ZnGa2S4 (I-42m, 292 K) | experimental | unit cell a = 5.274 Å
TaN0.81O0.13 (P-62m) | experimental | unit cell a = 5.195 Å, c = 2.91 Å
SbP2O7 (P21/c) | experimental | unit cell 13.17 Å³ per atom
FePS1.4Se1.6 (R-3) | experimental | unit cell c = 19.593 Å
NaNbF6 (Fm-3m, powder) | experimental | unit cell a = 8.26 Å
Nb3I8 (R-3m, rhombohedral layered breathing kagome, hexagonal setting) | experimental | unit cell a = 7.6 Å, c = 41.715 Å
Cu4NiGe2S7 (C2) | experimental | unit cell a = 11.703 Å, b = 5.333 Å, c = 8.311 Å
KClO3 (P21/m) | experimental | unit cell 17.32 Å³ per atom
RbIn2Au4 (I4/mcm, 293 K) | experimental | unit cell a = 8.835 Å, c = 8.274 Å, 23.06 Å³ per atom
Cu2.1Fe0.9SnSe4 (I-42m) | experimental | unit cell a = 5.69 Å, c = 11.32 Å
KFeH2S2O9 (P21/m) | experimental | unit cell 11.94 Å³ per atom
Nb0.7Ta0.3Se2 (P63/mmc) | experimental | unit cell a = 3.439 Å, c = 12.67 Å